What is the bandgap of CdSc₂S₄? It is 2.3 eV.

For La₃GaS₅O, $E_g$ = 2.3 eV.

GeS0.15Se0.85 has a 1.21 eV bandgap.

Another example is bismuth disulfide (BiS₂), with a bandgap of approximately 1.1 eV.